TlBr possesses a gap of around 2.68 eV. Tl3NbS4 and Tl3TaS4 have gaps of 2.58 and 2.6 eV, respectively. The valence and conduction bands of TlDyP2Se6 are separated by around 2.03 eV. Tl2Hg3S4 is a semiconductor whose gap is 2.05 eV. With a gap of 1.68 eV, TlSbP2Se6 is a semiconductor. The gap of ThTl3 is 0 eV, as it is metallic. It takes around 1.63 eV to lift an electron across the gap of Tl2Au4S3. Tl2In2SeS3 has a wider gap (2.19 eV) than Tl2Hg3Te4 (0.9 eV).